The band gap is 0 eV for Pd3Ag2S, 2.32 eV for Ca2SnS4, 2.5 eV for AgLa3GeS7, 0.3 eV for BaTiS3, 2.2 eV for Tl3PS4 and 1.95 eV for Li2TeS3.